Some typical values of the forbidden gap are 0 eV for CeMg3, 4.97 eV for MgMoO4, 0 eV for MgPtSi, 0.26 eV for CaMgSi, 0 eV for MgZn and 0 eV for Mg10Ir19B16.